In the laboratory, Ba2Nb5O9 (P4/mmm) shows a unit cell of a = 4.17 Å, c = 12.228 Å, 13.29 Å³ per atom.
According to lab measurements, Ba0.995Ce0.005TiO3 (P4mm, doped, tetragonal perovskite, 296 K) has a unit cell of a = 4 Å.
According to lab measurements, Tl2C4O2N2H2S (P21/c, 300 K) has a unit cell of 14.26 Å³ per atom.
According to lab measurements, CrPSe3 (C2/m, powder, 295 K) has a unit cell of a = 6.15 Å, b = 10.605 Å, c = 6.684 Å.
In the laboratory, TiFe6Ge6 (P6/mmm) shows a unit cell of a = 5.012 Å, c = 7.991 Å, 13.37 Å³ per atom.
According to lab measurements, Pr2Mn3Cu9P7 (P-6, 173 K) has a unit cell of a = 9.647 Å, c = 3.851 Å.
In the laboratory, Cs2TiBr6 (Fm-3m) shows a unit cell of a = 10.68 Å.
In the laboratory, CoGeO3 (C2/c) shows a unit cell of 11.11 Å³ per atom.
According to lab measurements, La6BN3O6 (Cmcm) has a unit cell of a = 3.669 Å, b = 25.092 Å, c = 11.011 Å, 15.84 Å³ per atom.
In the laboratory, K3Zn2F7 (I4/mmm) shows a unit cell of a = 4.063 Å, c = 21.22 Å, 14.60 Å³ per atom.
According to lab measurements, TaNiTe5 (Cmcm) has a unit cell of a = 3.657 Å, b = 13.125 Å, c = 15.119 Å.
In the laboratory, Cr1.934Mn0.066GaC (P63/mmc) shows a unit cell of a = 2.893 Å, c = 12.613 Å.
In the laboratory, LaTe (Fm-3m) shows a unit cell of a = 6.429 Å, 33.22 Å³ per atom.
In the laboratory, NaNbO3 (Pm-3m) shows a unit cell of a = 3.89 Å, 11.77 Å³ per atom.
According to lab measurements, TiNi2Sn (Fm-3m) has a unit cell of a = 6.089 Å, 14.11 Å³ per atom.
In the laboratory, Gd2Fe14B (P42/mnm) shows a unit cell of a = 8.783 Å, c = 12.053 Å, 13.67 Å³ per atom.
In the laboratory, Er2Pt (Pnma) shows a unit cell of a = 7.037 Å, b = 4.705 Å, c = 8.668 Å, 23.92 Å³ per atom.
According to lab measurements, K4Br2O (I4/mmm) has a unit cell of a = 5.145 Å, c = 16.527 Å.
In the laboratory, LiBeH5N2F4 (Pna21) shows a unit cell of a = 9.811 Å, b = 8.8 Å, c = 5.139 Å, 8.53 Å³ per atom.
In the laboratory, H12C5NCl (P21/c, 291 K) shows a unit cell of 9.64 Å³ per atom.
In the laboratory, C6H7O3N3 (P212121, 298 K) shows a unit cell of a = 5.901 Å, b = 7.273 Å, c = 17.157 Å, 9.69 Å³ per atom.
According to lab measurements, C4H4O3Cl4 (P21/c, 293 K) has a unit cell of 14.61 Å³ per atom.
According to lab measurements, Zn4B6SO12 (I-43m, 200 K) has a unit cell of a = 7.636 Å, 9.68 Å³ per atom.
According to lab measurements, C11H5F4NO (P-1, 93 K) has a unit cell of 10.37 Å³ per atom.